Band gap
- Cs2HgSn3Se8: 1.96 eV
- SnTa3: 0 eV
- Ca3Ir4Sn13: 0 eV
- Cu2ZnSnS1.84Se2.16: 1.27 eV
- Na2SrSiS4: 3.87 eV
- SrLa2Ti3O10: 3.14 eV
- SrTmCuS3: 2.57 eV
- Sr0.95Ti0.95Cu0.05O3: 3.27 eV
- SrCdGeSe4: 1.9 eV
- Sr2SnSe3F2: 2.24 eV